Table 8. Bandgap of some solids
Material	E_g (eV)
KV3O8	1.91
K0.8Ti1.73Li0.27O4	3.79
K2BaP2S6	4.1
KBiP2S6	2.3